The gap is 6.8 eV for NH4H2PO4, 5.88 eV for SrSi2O2N2, 1.97 eV for BaZrN2 and 1.3 eV for CuNbN2.